| composition | unit cell, measured |
|---|---|
| MnS (Fm-3m) | a = 5.24 Å, 17.98 Å³ per atom |
| C17H20N2O4 (P21/c, 295 K) | a = 12.289 Å, b = 11.14 Å, c = 24.345 Å |